Bi2Te2Se is characterized by a band gap of about 0.3 eV.

Bi2Mo0.94W0.06O6 has a wider band gap (2.56 eV) than bismuth tellurochloride (0.7 eV).

Ba2FeBiS5's band gap is 1.28 eV.

Bismuth nickelate has a 1.1 eV band gap.

The band gap in CuBi(PSe3)2 amounts to 1.2 eV.